Measured properties

[lab-measured] H6C5BrN3 (P-1, 293 K): unit cell = 11.47 Å³ per atom
[lab-measured] Zr0.75Cd0.25O2 (P42/nmc, nanostructure, 295 K): unit cell = a = 3.618 Å, c = 5.148 Å